Band-gap energy
- K2Hg6S7: 1.51 eV
- KSnAs: 0.65 eV
- K2Cd3Te4: 2.26 eV
- KGd(WO4)2: 4.3 eV